| compound | value [GPa], lab-measured |
|---|---|
| Sb2S3 (Pnma, orthorhombic stibnite, 300 K): isostructural transition from layered to 3D structure | 11 |
| AlAs (F-43m): Equilibrium pressure of the first-order zinc-blende to NiAs-type transition of AlAs, from a reversible transformation with large hysteresis, ±5 GPa | 7 |